LLF has a 11.0 eV forbidden gap. Eg(BaFMgBi) = 0.9 eV.